Experiments find that AlN (P63mc) has an elastic constant C66 of 130 GPa.